| Compound | Eg (eV) |
|---|---|
| RbBe2BO3F2 | 8.18 |
| ZFO | 1.9 |